Table 4. Forbidden gap of some solids
Material	E_g (eV)
SrEr₂S₄	3.54
HgS	2.0
Co₉S₈	0
SrTmCuS₃	2.57
PbS	0.41
SiSn₂S₄	2.0
AgSbS₂	1.72
LaS₃Y	2.0
Ba4Hf1.056Zr2.944S12	1.88
PuS	0.24